The band gap is 0 eV for Bi2K, 2.7 eV for Bi2InNbO7, 2.54 eV for Cs3Bi2Br9, 1.28 eV for Ba2FeBiS5, 1.1 eV for Ca6Sb0.94Bi1.06N2 and 2.88 eV for Bi2Mo3O12.